EuPd₂Sb₂ is a metal (E_g = 0 eV). Another example is ErPdSb, with a bandgap of 0.28 eV.